Cu0.675Ga0.62Ge0.365S2
Band gap: 2.24 eV

Gd2Sn2O7
Band gap: 4.9 eV

Gd
Band gap: 0 eV

GdSF
Band gap: 2.53 eV

Gd2CCl2
Band gap: 0.39 eV

CsCdGdSe3
Band gap: 2.6 eV

Gd2S3
Band gap: 2.55 eV

CsGdZnS3
Band gap: 3.7 eV

KGd(WO4)2
Band gap: 4.3 eV

CsHgGdSe3
Band gap: 2.54 eV